Laboratory data

Researchers measured FeB (Pnma, an effective constant for the orthorhombic crystal, at room temperature) and found that its magnetic anisotropy constant is 0.4 MJ/m³.
Researchers measured Fe17N3Sm2 (R-3m, at room temperature) and found that its magnetic anisotropy constant is 8.6 MJ/m³.
When Mn5Ge3 (P63/mcm, at 50 K, from the approach to saturation, on a powder) is measured, the magnetic anisotropy constant is 0.4 MJ/m³.
When PrRu2Si2 (I4/mmm, by magnetic measurements, on a single crystal) is measured, the magnetic anisotropy constant is 59 MJ/m³.